| composition | value [°C], lab-measured |
|---|---|
| CsCl (Pm-3m): Temperature of the transformation from the CsCl type (Pm-3m) to the rock-salt type (Fm-3m) with 60% CsBr in solid solution, where it meets the solidus. Br raises it from an onset of 471 °C on heating in pure CsCl | 610 |
| VO2 (P42/mnm, film): Approximate decrease of the metal-insulator transition temperature (metallic rutile to V-V dimerised monoclinic M1) when N replaces O in VO2, reported for both VO1.9N0.1 and VO1.87N0.13; positive means a lower transition temperature than undoped VO2 | 18 |
| Ti (P63/mmc): Eutectoid temperature of Ti alloyed with Sc: the lowest temperature at which the bcc (beta) phase is stable against hcp (alpha) Ti plus hcp Sc, at 8.5 wt% Sc (91.5 wt% Ti) | 875 |
| LiNbO3 (R3c): Ferroelectric Curie temperature (ferroelectric to paraelectric transition) of near-stoichiometric LiNbO3 doped with 0.78 mol% MgO | 1206 |
| KTaO3 (Pm-3m): Ferroelectric Curie temperature (tetragonal ferroelectric to cubic paraelectric, 4 K thermal hysteresis) of KTaO3 with 49% of the Ta replaced by Nb | 92 |
| SrSnO3 (Pnma, powder): Temperature at which SrSnO3 (Pnma at room temperature) changes on heating from the intermediate orthorhombic Imma phase to tetragonal I4/mcm (first-order octahedral-tilting transition) | 800 |